Ruthenium diboride (RuB2) has no energy gap: it is a metal. YMoB4 has a 0.28 eV energy gap. Dimanganese boride is a metal, with no energy gap. BiB2O4(OH)'s energy gap is 4.28 eV. The energy gap of Cr3B2 is 0 eV, as it is metallic. Ga0.995B0.005Se is a semiconductor. Its energy gap is about 1.96 eV. The energy gap of B12As2 is approximately 3.47 eV. Boron subphosphide exhibits an energy gap of about 3.3 eV. With an energy gap of 2.0 eV, BC2N is a semiconductor. Copper(II) metaborate exhibits an energy gap of around 4.0 eV.